| Compound | Band gap (eV) |
|---|---|
| LuMo6S8 | 0 |
| ZnS0.5Te0.5 | 2.36 |
| Bi2Te2S | 0.22 |
| RbTaGeS5 | 1.92 |
| CuGaS0.5Se1.5 | 1.87 |
| CdYb2S4 | 2.5 |
| HfS1.36Se0.64 | 1.66 |
| CdGa2S2Se2 | 2.67 |
| Pb4SCl6 | 2.5 |
| Tb4GaSbS9 | 2.44 |